The band gap of Cu2BaSnSe3S (1.55 eV) is narrower than that of Li2BaGeS4 (3.66 eV).

The band gap in BaZr0.92Fe0.08O3 amounts to around 3.2 eV.

What is the band gap of BaPd2As2? It has none, as it is a metal.